Experimental results

PrNiO3 (Pnma) | measured | unit cell a = 5.38 Å, b = 7.62 Å, c = 5.41 Å, 11.1 Å³ per atom
C5H3ClNO2 (C2/m, 297 K) | measured | unit cell 12.4 Å³ per atom
C5N6O3 (Pbca, 293 K) | measured | unit cell a = 6.43 Å, b = 13.71 Å, c = 17.13 Å, 13.5 Å³ per atom
Sn0.91Co0.09S2 (P-3m1, nanostructure) | measured | unit cell c = 5.92 Å
Na5CuSO2 (P4/mmm) | measured | unit cell a = 4.55 Å, c = 8.19 Å
NH5PrC5O10S2 (P-1, 293 K) | measured | unit cell 11.8 Å³ per atom
Mo0.2W0.8C (P-6m2) | measured | unit cell c = 2.83 Å
Er2CoGa8 (P4/mmm, powder, tetragonal Ho2CoGa8-type, 0.3 K) | measured | unit cell a = 4.2 Å, c = 10.94 Å
SrCu2O3 (Cmmm, powder, 290 K) | measured | unit cell b = 11.56 Å
Cr1.61Mo0.39B (I4/mcm) | measured | unit cell a = 5.25 Å, c = 4.38 Å
Ba3Lu2O5H2 (I4/mmm, Ba3Bi2O5I2-type tetragonal, 200 K) | measured | unit cell a = 4.33 Å, c = 22.6 Å
Li2CuSn (F-43m, powder) | measured | unit cell a = 6.28 Å
Rb2Zn5As4 (Cmcm, 173 K) | measured | unit cell a = 11.66 Å, b = 7.1 Å, c = 11.76 Å, 22.1 Å³ per atom
C10H14Cd2Cl4CuN4O8 (P-1, 190 K) | measured | unit cell 12.4 Å³ per atom
C12H13 (P-1, 295 K) | measured | unit cell 8.3 Å³ per atom
YbInAu2 (Fm-3m) | measured | unit cell a = 6.86 Å, 20.2 Å³ per atom
SrC4O4 (I41/amd, SrADC type, tetragonal, 300 K) | measured | unit cell a = 7.21 Å, c = 10.34 Å
AuCuNiPt (Fm-3m) | measured | unit cell a = 3.81 Å
LiAlPO4(OH) (P-1, triclinic montebrasite) | measured | unit cell a = 5.18 Å, b = 7.15 Å, c = 5.04 Å
La2O2Sb (I4/mmm, powder, anti-ThCr2Si2 type tetragonal) | measured | unit cell a = 4.07 Å, c = 13.71 Å
Ni1.9Pt0.1MnGa (Immm, Bain-distorted 3M-like premartensite PM(T2), 225 K) | measured | unit cell a = 4.14 Å, b = 5.83 Å, c = 4.14 Å
H10C4NClO (P-1) | measured | unit cell 9.2 Å³ per atom
AgC3O3N3H2 (P21/c, 123 K) | measured | unit cell 10.8 Å³ per atom
TiSi2 (Cmcm, film) | measured | unit cell a = 3.55 Å, b = 13.49 Å, c = 3.55 Å